Bandgap
- scandium arsenide: 0 eV
- scandium(III) oxide: 6.0 eV
- Cs₂NaScI₆: 3.1 eV
- scandium: 0 eV